Mo₅Ge₃ is a metallic conductor, and has no band gap. $E_g$(Ag₂ZnGeS₄) = 2.5 eV. Barium digermanide possesses a band gap of 1.0 eV. Another example is indium germanate, with a band gap of 4.43 eV. Cu1.97Zn0.98Ge0.09Si0.93Se4 is characterized by a band gap of around 2.04 eV. Ge₃Rh₅ has no band gap: it is a metal.